| Crystal | Band gap (eV) |
|---|---|
| C30H38N2O2S2 | 2.52 |
| niobium(III) nitride | 0 |
| NaH4C3N3O4 | 5.06 |
| LiGe2N3 | 4.16 |
| strontium tantalum oxynitride | 2.1 |
| calcium tantalum oxynitride (CaTaO2N) | 2.4 |
| BaSrTa2(NO2)2 | 1.95 |
| VN0.80 | 0 |
| C16H22Br6F2N2Sn | 2.58 |
| BeGeN2 | 4.9 |